Mn4Si7's band gap is approximately 0.6 eV.

E_g(Si0.068Ge0.916Sn0.016) = 0.71 eV.

SiSn2S4 exhibits a band gap of around 2.0 eV.

Ca2Si5N8 (E_g = 4.96 eV) is a wide-gap material.